Another example is Pb₂GeSe₄, with a band gap of about 1.42 eV. Pb₂P₂Se₆ is known to have a band gap of 1.88 eV. PbGa₂S₄ is a semiconductor. Its band gap is about 2.38 eV. PbTb₂Te₄ is a narrow-gap material with a band gap of about 0.49 eV. The valence and conduction bands of Ba₂PbO₄ are separated by approximately 1.7 eV. TlPb2Br0.5I4.5 is characterized by a band gap of 2.39 eV.